## InMnO3 (P63cm, powder, hexagonal manganite, 1.5 K)
Measured results
magnetic order: antiferromagnetic

## As2NiU (P4/nmm, of the U moments, by neutron diffraction, for U)
Measured results
magnetic order: antiferromagnetic

## Gd2Sn2O7 (Fd-3m, powder, pyrochlore)
Measured results
magnetic order: antiferromagnetic

## EuMg2Bi2 (P-3m1, trigonal CaAl2Si2-type, 4 K)
Measured results
magnetic order: antiferromagnetic

## FeSi (P213, down to 1.8 K, by magnetic susceptibility and specific heat, on single crystals)
Measured results
magnetic order: none

## Ti2O3 (R-3c, down to 4.2 K, from the magnetic susceptibility, on a single crystal)
Measured results
magnetic order: none

## TmCo2Ge2 (I4/mmm, of the Tm moments, down to 1.8 K, by magnetisation and specific heat, on a single crystal, for Tm)
Measured results
magnetic order: antiferromagnetic

## CoPS3 (C2/m, monoclinic C2/m)
Measured results
magnetic order: antiferromagnetic